Laboratory data

[measured] YNi4.5Ga0.5 (P6/mmm): unit cell = a = 4.907 Å, c = 4.012 Å
[measured] Ga4SnSe7 (Pc, 293 K): unit cell = 26.25 Å³ per atom
[measured] Li3P (P63/mmc, powder, 293 K): unit cell = c = 7.584 Å
[measured] Cs3InP2 (P-1): unit cell = a = 9.662 Å, b = 12.884 Å, c = 15.84 Å
[measured] H2V2.85Mo0.15O8 (Pnma, doped, orthorhombic Pnam, Pnam setting): unit cell = a = 16.879 Å, b = 3.644 Å, c = 9.332 Å
[measured] Na4Ti5O12 (P3, 295 K): unit cell = a = 5.32 Å, c = 9.557 Å, 11.15 Å³ per atom
[measured] RbCaCO3F (P-62m): unit cell = a = 9.198 Å, c = 4.446 Å
[measured] C14H10Br4FeS9 (P-1, 296 K): unit cell = 16.32 Å³ per atom
[measured] Zn0.8572Cd0.1428S (P63mc): unit cell = a = 3.867 Å, c = 6.323 Å
[measured] C10H10Cl4N2Pd (C2/m, 298 K): unit cell = 11.72 Å³ per atom
[measured] KFeF3 (Pm-3m): unit cell = a = 4.12 Å, 13.98 Å³ per atom
[measured] Sc6IrTe2 (P-62m, polycrystal, 295 K): unit cell = c = 3.861 Å
[measured] Sr2La2Ni(WO6)2 (R-3, powder, 293 K): unit cell = a = 5.593 Å, c = 26.564 Å
[measured] EuCuSb (P63/mmc): unit cell = a = 4.507 Å
[measured] ErPO4 (I41/amd): unit cell = a = 6.851 Å, c = 5.997 Å
[measured] Cr2CuSe4 (Fd-3m, powder): unit cell = a = 10.335 Å